Consider RbEuAsS3, which has a band gap of 2.0 eV.

Going from LaS3Y to Tb4GaSbS9, the band gap rises from 2.0 eV to 2.44 eV.

Tl2Sn2S5 is a semiconductor with a band gap of about 1.17 eV.